Measured properties

Researchers measured KNaFeSi4O10 (P-1) and found that its unit cell is 13.80 Å³ per atom. When Ba3NbFe3Si2O14 (P321, langasite (Ca3Ga2Ge4O14 type)) is measured, the unit cell is c = 5.241 Å. Researchers measured CoAl0.5Fe1.5O4 (Fd-3m) and found that its unit cell is a = 8.337 Å. When Si3Bi4O12 (I-43d) is measured, the unit cell is a = 10.3 Å, 14.38 Å³ per atom. When C8H9ClN4O (P-1, 120 K) is measured, the unit cell is 9.90 Å³ per atom. Researchers measured C5H8O2N2 (P21/c, 100 K) and found that its unit cell is 8.65 Å³ per atom. When Ni3B7IO13 (F-43c) is measured, the unit cell is a = 12.037 Å, 9.08 Å³ per atom. When K2PtC4Br2N4 (P21/c) is measured, the unit cell is 20.57 Å³ per atom. When Sb8Pb9S21 (C2/c) is measured, the unit cell is 25.10 Å³ per atom. When Li2.24In1.38Ag0.38 (F-43m) is measured, the unit cell is a = 6.676 Å. Researchers measured PdTe0.40Pb0.61 (P63/mmc) and found that its unit cell is a = 4.147 Å, c = 5.7 Å. When ZrCl3 (C2/m) is measured, the unit cell is 40.84 Å³ per atom. When YS (Fm-3m) is measured, the unit cell is a = 5.492 Å. Researchers measured NdPt (Cmcm) and found that its unit cell is a = 3.846 Å, b = 10.769 Å, c = 4.542 Å, 23.51 Å³ per atom. When Na3NpH6O8 (P21/c, 100 K) is measured, the unit cell is 10.60 Å³ per atom. Researchers measured NaCl (Fm-3m, 295 K) and found that its unit cell is a = 5.639 Å, 22.42 Å³ per atom. When K2TiSi3O9 (R3) is measured, the unit cell is a = 10.012 Å, c = 14.841 Å, 14.32 Å³ per atom. Researchers measured Ga0.991Be0.009As (F-43m, film) and found that its unit cell is a = 5.647 Å. When PrInS2O (P4/nmm, 146 K) is measured, the unit cell is a = 3.996 Å, c = 12.7 Å, 20.28 Å³ per atom. Researchers measured Na2.5Y0.75Nb0.25Cl6 (P21/c) and found that its unit cell is b = 7.227 Å. Researchers measured Rb3Sb (P63/mmc, powder) and found that its unit cell is a = 6.28 Å, c = 11.18 Å. Researchers measured CdS2 (Pa-3, powder) and found that its unit cell is a = 6.303 Å. When BaCu3O4 (Cmmm) is measured, the unit cell is a = 5.5 Å, b = 10.98 Å, c = 3.92 Å, 14.80 Å³ per atom. When NaHF2 (R-3m) is measured, the unit cell is a = 3.474 Å, c = 13.75 Å, 11.98 Å³ per atom.